| Material | Band gap (eV) |
|---|---|
| Cu2I2Se6 | 1.95 |
| CdLa2O2Se2 | 3.3 |
| As2Se3 | 2.1 |
| SnS1.7Se0.3 | 1.87 |
| Li5GaSe4 | 3.2 |
| Pd4Se | 0 |